Yb2O3 (I213) by measurement -> unit cell a = 10.39 Å, 14.02 Å³ per atom
Ce3Si2S8Br (C2/c) by measurement -> unit cell a = 15.704 Å, b = 7.765 Å, c = 10.922 Å
TaSe2 (R3m, 3-layer polytype, powder, 3 K) by measurement -> unit cell a = 3.431 Å, c = 19.121 Å
RbMnCuSe2 (I4/mmm) by measurement -> unit cell c = 14.169 Å
Ti0.95Zr0.05C0.5N0.4O0.1 (Fm-3m) by measurement -> unit cell a = 4.286 Å
Mn2ZnO4 (I41/amd) by measurement -> unit cell a = 5.722 Å, c = 9.236 Å, 10.80 Å³ per atom
Ca0.82La0.18Fe2As1.88P0.12 (I4/mmm, doped, tetragonal 122-type) by measurement -> unit cell a = 3.914 Å, c = 11.48 Å
Th2Fe12As7 (P-6) by measurement -> unit cell a = 9.551 Å, c = 3.865 Å